SnS1.6Se0.4 possesses a gap of around 1.9 eV. The gap of SrNiSn3 is 0 eV, as it is metallic. It takes approximately 0.86 eV to lift an electron across the gap of SnS0.1Se0.9. Cu2MgSn3S8 ($E_g$ = 1.65 eV) is a semiconductor.